Ba2FeBiS5
Band gap: 1.28 eV

PtBiSe
Band gap: 0 eV

Rb3Bi2Br9
Band gap: 2.62 eV

Cs3Bi2Br4.44I4.56
Band gap: 2.13 eV